Lithium zinc phosphide's band gap is about 2.04 eV.

Li0.2Zn0.8Ge1.2Ga0.8N3 exhibits a band gap of approximately 3.16 eV.